LaCd3P3 exhibits a band gap of 0.73 eV.

$E_g$(Cd0.5Ca0.5O) = 2.83 eV.

With a band gap of about 2.4 eV, CdTm2S4 is a semiconductor.

For Tl4CdI6, the band gap is about 2.8 eV.